With a gap of around 1.28 eV, Li2MnSn3S8 is a semiconductor.

The gap of Ag2BaSiS4 is 2.2 eV.